Some typical values of the gap are 2.6 eV for CsBa2SnS4Cl, 2.8 eV for Dy3GaS6, 1.43 eV for Cu3Cd2In3S8, 2.24 eV for SrScCuS3, 0 eV for PtSbS and 3.5 eV for copper aluminum disulfide (CuAlS2).